{"formula": "TiO2 (P42/mnm)", "source": "experimental", "Poisson's ratio": 0.276}
{"formula": "W (Im-3m, 298 K)", "source": "experimental", "Poisson's ratio": 0.283}
{"formula": "Zr0.88Ce0.12O2 (P42/nmc)", "source": "experimental", "Poisson's ratio": 0.32}
{"formula": "Gd2SrAl2O7 (I4/mmm, polycrystal)", "source": "experimental", "Poisson's ratio": 0.243}
{"formula": "Fe3C (Pnma)", "source": "experimental", "Poisson's ratio": 0.301}
{"formula": "CaGa6Te10 (R32, polycrystal, 96% dense, 295 K)", "source": "experimental", "Poisson's ratio": 0.21}
{"formula": "Y (P63/mmc)", "source": "experimental", "Poisson's ratio": 0.244}
{"formula": "Mo5Si3 (I4/mcm)", "source": "experimental", "Poisson's ratio": 0.278}
{"formula": "NaF (Fm-3m, 298.15 K)", "source": "experimental", "Poisson's ratio": 0.234}
{"formula": "SnGa6Te10 (P3121, polycrystal, 97% dense, 298 K)", "source": "experimental", "Poisson's ratio": 0.22}
{"formula": "La2HoNbO7 (Cmcm, 96.2% dense)", "source": "experimental", "Poisson's ratio": 0.283}
{"formula": "Zr (P6/mmm)", "source": "experimental", "Poisson's ratio": 0.311}
{"formula": "Cu (Fm-3m, fcc, 300 K)", "source": "experimental", "Poisson's ratio": 0.3437}